YZnAsO (Eg = 1.9 eV) is a semiconductor.

Rh3Y7 is a metallic conductor, and has no bandgap.

For YCo3B2, the bandgap is zero.

Cu3YTe3 has a bandgap of approximately 0.72 eV.